K2Na2Sn3S8 is a semiconductor. Its band gap is about 2.38 eV.

Na2ZnGe2Se6 is a semiconductor with a band gap of 2.36 eV.

How wide is the band gap in Na2KSb? It's 1.0 eV.

The conduction band of Na2Zn2S3 lies around 3.6 eV above its valence band.

Pb3Na has a band gap of 0 eV. It is a metal.

Na0.2K0.8AsSe2 is a semiconductor. Its band gap is 2.07 eV.